| Material | E_g (eV) |
|---|---|
| Na3BiO4 | 2.61 |
| Bi2Ir2O7 | 0 |
| CaBi4Ti4O15 | 3.36 |
| BiB2O4F | 4.43 |
| LiBi4Nb3O14 | 3.0 |
| BiO2 | 2.0 |